Sr₃Ti₂O₇'s forbidden gap is 3.2 eV.

Consider YVO₄, which has a forbidden gap of 3.7 eV.

SbTaO₄ is a wide-gap material with a forbidden gap of about 3.7 eV.

Another example is BaZr0.5Sn0.5O3, with a forbidden gap of 4.2 eV.

BiRhO₃ is a semiconductor with a forbidden gap of about 1.3 eV.

V₃O₅ has a forbidden gap of 0.62 eV.

Rb0.25WO3 is metallic, so its forbidden gap is 0 eV.

The forbidden gap is 2.8 eV in WO₂Cl₂, against 2.64 eV in EuC₄O₄.

TmV₂BiO₈ is a semiconductor whose forbidden gap is 2.61 eV.